Laboratory data

Researchers measured Fe1.6Co0.4MnSi (Fm-3m, L2_1 full Heusler, 300 K) and found that its unit cell is a = 5.66 Å. When FeCo (Pm-3m) is measured, the unit cell is a = 2.86 Å. Researchers measured ErAgSb2 (P4/nmm, polycrystal) and found that its unit cell is a = 4.26 Å, c = 10.39 Å. Researchers measured Sr2MnGe2S6O (P-421m, powder, 295 K) and found that its unit cell is a = 9.52 Å, c = 6.2 Å. When La11Ni4Ge6 (C2/m) is measured, the unit cell is 26.5 Å³ per atom. Researchers measured YMgTl (P-62m) and found that its unit cell is a = 7.5 Å, c = 4.6 Å, 24.9 Å³ per atom. Researchers measured YbRh2 (Fd-3m, powder) and found that its unit cell is a = 7.43 Å. Researchers measured MnPtF6 (R-3) and found that its unit cell is a = 5.09 Å, c = 14.23 Å. When Rb2KDy(VO4)2 (P-3m1, glaserite type, trigonal, 296 K) is measured, the unit cell is a = 5.97 Å, c = 7.78 Å. Researchers measured Nb4N4.6O0.48 (I4/m) and found that its unit cell is c = 4.31 Å. When NaZnP3O9 (I-43d) is measured, the unit cell is a = 14.58 Å, 13.8 Å³ per atom. Researchers measured Mn2O2F9 (C2/c) and found that its unit cell is 12.6 Å³ per atom. When Ti2.8Zr2.2Sn3 (P63/mcm) is measured, the unit cell is a = 8.25 Å, c = 5.61 Å. When BaHf0.54Zr0.46S3 (Pnma) is measured, the unit cell is a = 7.05 Å, b = 9.92 Å, c = 7.02 Å. Researchers measured Co3Sn1.8In0.2S2 (R-3m, 298 K) and found that its unit cell is a = 5.36 Å, c = 13.23 Å. When FeH12C2N2Cl4 (P42/ncm, 109 K) is measured, the unit cell is a = 7.15 Å, c = 19.01 Å, 11.6 Å³ per atom. Researchers measured GdVO4 (I41/amd, powder) and found that its unit cell is a = 7.2 Å, c = 6.34 Å. Researchers measured Cu2GeS1.8Se1.2 (Imm2) and found that its unit cell is a = 11.54 Å, b = 3.84 Å, c = 5.33 Å. Researchers measured MoReRu (P63/mmc, hexagonal close-packed random alloy) and found that its unit cell is a = 2.76 Å, c = 4.43 Å. Researchers measured CsCdInTe3 (C2/c, 293 K) and found that its unit cell is 39.6 Å³ per atom. Researchers measured MgAgSb (I-4c2, powder, 295 K) and found that its unit cell is a = 9.18 Å, c = 12.7 Å. When ZrSe3 (P21/m, powder, 295 K) is measured, the unit cell is a = 5.42 Å, b = 3.75 Å, c = 9.47 Å. Researchers measured CuC2O2N4H (P212121, 296 K) and found that its unit cell is a = 4.85 Å, b = 9.47 Å, c = 10.52 Å, 12.1 Å³ per atom. Researchers measured NdAgAs2 (Pnma, powder) and found that its unit cell is b = 4 Å.